As measured, Pb0.926Sr0.074Te (Fm-3m, rock salt) is found to have a unit cell of a = 6.49 Å.
As measured, CrH11C6N2Cl3 (P21/c, 150 K) is found to have a unit cell of 11.3 Å³ per atom.
As measured, TiRu (Pm-3m) is found to have a unit cell of a = 3.06 Å.
As measured, MoS1.6Se0.4 (P63/mmc) is found to have a unit cell of c = 12.47 Å.
As measured, Rb7Au5O2 (Immm) is found to have a unit cell of a = 5.67 Å, b = 9.3 Å, c = 16.59 Å, 31.3 Å³ per atom.
As measured, CoTeMoO6 (P21212, powder) is found to have a unit cell of a = 5.25 Å, b = 5.07 Å, c = 8.86 Å.
UIrGa5 (P4/mmm) was studied experimentally, and its unit cell equals a = 4.32 Å, c = 6.75 Å.
NdFeAsO (P4/nmm) was studied experimentally, and its unit cell equals a = 3.96 Å, c = 8.57 Å.
As measured, Sm1.93Bi0.07Ir2O7 (Fd-3m) is found to have a unit cell of a = 10.31 Å.
C3H8O2NCl (P21/c, 150 K) was studied experimentally, and its unit cell equals 9.7 Å³ per atom.
KNd2CuS4 (Cmcm, 153 K) was studied experimentally, and its unit cell equals a = 4.06 Å, b = 13.74 Å, c = 13.93 Å.
As measured, C12H5Cl5 (P-1, 296 K) is found to have a unit cell of 14.6 Å³ per atom.
As measured, Zn3P2S8 (P-4n2) is found to have a unit cell of a = 7.82 Å, c = 9.05 Å, 21.3 Å³ per atom.
Zn2AsH3O6 (P21/c) was studied experimentally, and its unit cell equals 10.5 Å³ per atom.
EuMn2P2 (P-3m1, trigonal CaAl2Si2-type, 293 K) was studied experimentally, and its unit cell equals a = 4.14 Å, c = 7 Å.
As measured, C22H13 (P-1, 296 K) is found to have a unit cell of 9.6 Å³ per atom.
As measured, Mn3PdN (Pm-3m, 295 K) is found to have a unit cell of a = 3.98 Å.
AsS (P21/c, 293 K) was studied experimentally, and its unit cell equals 25.0 Å³ per atom.
SnTe (Fm-3m, powder) was studied experimentally, and its unit cell equals a = 6.32 Å.
(Li0.85Fe0.15OH)FeS (P4/nmm, powder, tetragonal, anti-PbO type FeS layers with hydroxide spacers, 300 K) was studied experimentally, and its unit cell equals a = 3.7 Å, c = 8.89 Å.
As measured, Rb2Hg7 (P-3m1, powder) is found to have a unit cell of a = 6.84 Å, c = 6.58 Å.
As measured, TiS2 (P-3m1, powder) is found to have a unit cell of a = 3.41 Å, c = 5.7 Å.
CrSi2 (P6422, polycrystal) was studied experimentally, and its unit cell equals a = 4.43 Å, c = 6.37 Å.
As measured, Nb0.3Ta0.7S2 (R3m, 3-layer polytype) is found to have a unit cell of a = 3.34 Å, c = 17.9 Å.
As measured, C5H6ON2Se (P21/c, 120 K) is found to have a unit cell of 10.3 Å³ per atom.
C6H3Br2 (C2/c, 110 K) was studied experimentally, and its unit cell equals 14.4 Å³ per atom.
C7H6ClNO2 (P-1, 293 K) was studied experimentally, and its unit cell equals a = 3.87 Å, b = 5.81 Å, c = 17.37 Å.
As measured, Ba2V3O9 (P21) is found to have a unit cell of 14.7 Å³ per atom.
As measured, Nd6Mo10O39 (C2/c) is found to have a unit cell of 15.3 Å³ per atom.
As measured, LiBr (Fm-3m) is found to have a unit cell of a = 5.49 Å.
As measured, KMnCuS2 (I4/mmm) is found to have a unit cell of a = 3.96 Å.
Ca3AsBr3 (Pm-3m) was studied experimentally, and its unit cell equals a = 5.91 Å.